Table 7. Bandgap of some solids
Material	Eg (eV)
BaZr0.9999Bi0.0001O3	4.9
BaFe2Se3	0.25
Ba0.42Sr0.58Si2	1.17
barium selenide (BaSe)	3.7